Laboratory data

According to lab measurements, AlFeNiO4 (Fd-3m) has a unit cell of a = 8.18 Å. In the laboratory, MgH14SO11 (P212121, 2 K) shows a unit cell of a = 6.79 Å, b = 11.9 Å, c = 11.91 Å, 8.9 Å³ per atom. According to lab measurements, Y2TiNiO6 (P21/c, powder, 293 K) has a unit cell of a = 5.27 Å, b = 5.6 Å. In the laboratory, YTl5Co2N12O24 (Pn-3) shows a unit cell of a = 10.6 Å, 13.5 Å³ per atom. According to lab measurements, Na2Sn3Au (P63/mmc) has a unit cell of a = 9.59 Å, c = 7.52 Å. According to lab measurements, Ba3W2O9 (R-3c) has a unit cell of a = 10.13 Å, c = 13.96 Å, 14.8 Å³ per atom. According to lab measurements, TiFeSi (Ima2) has a unit cell of a = 7 Å, b = 10.83 Å, c = 6.29 Å, 13.2 Å³ per atom. According to lab measurements, Cs2HgCl4 (P21/c) has a unit cell of 34.8 Å³ per atom. According to lab measurements, CaMgNiH4 (P213, powder, cubic) has a unit cell of a = 6.73 Å. According to lab measurements, Fe2Co2Ni (Im-3m) has a unit cell of a = 2.85 Å. According to lab measurements, LaInO3 (Pnma, polycrystal, 95% dense) has a unit cell of a = 5.92 Å, b = 8.2 Å, c = 5.71 Å. According to lab measurements, Nb12WO33 (C2) has a unit cell of a = 22.3 Å, b = 3.83 Å, c = 17.75 Å. In the laboratory, CsO2 (I4/mmm) shows a unit cell of a = 4.48 Å, c = 7.35 Å, 24.6 Å³ per atom. According to lab measurements, Ba2GdNbO6 (I4/m) has a unit cell of a = 6 Å, c = 8.52 Å, 15.3 Å³ per atom. In the laboratory, TiAs (P63/mmc, powder, hexagonal TiP-type, 300 K) shows a unit cell of a = 3.64 Å, c = 12.06 Å. In the laboratory, Sr2BIN2 (P21/m) shows a unit cell of 24.0 Å³ per atom.